Values from experiment

[experimental] Sm3Sb5O12 (I-43m): unit cell = a = 11.036 Å, 16.80 Å³ per atom
[experimental] SnS2 (P-3m1, 1T layered): unit cell = a = 3.65 Å, c = 5.9 Å
[experimental] (NH4)2NaFeF6 (Fm-3m): unit cell = a = 8.483 Å
[experimental] Nd4MnSe6O (P63mc, 153 K): unit cell = a = 9.555 Å, c = 6.952 Å